With a band gap of 2.31 eV, Mn₂As₄H₃₂S₁₆N₈ is a semiconductor. PdH is a metal, with no band gap.